Values from experiment

compound & method & unit cell \\
\hline
Nd3GaO6 (Cmc21) & experiment & a = 9.182 Å, b = 11.54 Å, c = 5.575 Å \\
Na4PbO4 (P-1) & experiment & a = 5.922 Å, c = 8.985 Å \\
MgNi3C (Pm-3m, powder, 295 K) & experiment & a = 3.811 Å \\
C6H14N4NiO12 (P-1, 298 K) & experiment & a = 5.27 Å, b = 7.013 Å, c = 10.291 Å \\
FeAsH4O6 (Pbca) & experiment & a = 8.937 Å, b = 9.996 Å, c = 10.278 Å, 9.56 Å³ per atom \\
MnRh (P4/mmm) & experiment & a = 2.779 Å, c = 3.56 Å, 13.75 Å³ per atom \\
Dy6MoO12 (Fm-3m, 84.32% dense) & experiment & a = 5.312 Å \\
V2NiSe4 (C2/m) & experiment & 17.41 Å³ per atom \\
AsH6NO4 (I-42d) & experiment & a = 7.702 Å, c = 7.715 Å, 9.53 Å³ per atom \\
FeGeO3 (C2/c, powder) & experiment & a = 9.787 Å, b = 9.132 Å, c = 5.195 Å \\
CaFe0.62Co1.38Ge2 (I4/mmm) & experiment & a = 4.005 Å, c = 10.384 Å \\
Nd3NiGaSe7 (P63, powder) & experiment & a = 10.212 Å, c = 6.407 Å \\
Zn2CuAu (Fm-3m) & experiment & a = 6.127 Å, 14.38 Å³ per atom \\
Cu5Sn2Te7 (C2, powder) & experiment & a = 13.544 Å, b = 6.044 Å, c = 9.577 Å \\
Na5Eu(WO4)4 (I41/a, powder, 300 K) & experiment & a = 11.505 Å, c = 11.407 Å \\
HfZr(SiO4)2 (I41/amd) & experiment & a = 6.588 Å, c = 5.972 Å \\
PrFe2Ge2 (I4/mmm) & experiment & a = 4.069 Å, c = 10.475 Å, 17.34 Å³ per atom \\
Tb3SiBr3 (I4132, 293 K) & experiment & a = 11.467 Å, 26.93 Å³ per atom \\
MnHgSb2H18C6Se5N4 (P-1, 296 K) & experiment & 12.73 Å³ per atom \\
ZnH4CSN (Pbca, 295 K) & experiment & a = 6.205 Å, b = 17.263 Å, c = 6.393 Å, 10.70 Å³ per atom \\
Al6Fe (Cmcm) & experiment & c = 8.788 Å \\
Na2Ir0.8Ru0.2O3 (C2/m) & experiment & a = 5.42 Å, b = 9.38 Å, c = 5.64 Å \\
Li (Im-3m, 77 K) & experiment & a = 3.5 Å, 21.44 Å³ per atom \\
Cs2P3 (Fmmm) & experiment & c = 14.999 Å \\